AgScO2
Gap: 3.8 eV

scandium(III) phosphate (ScPO4)
Gap: 7.2 eV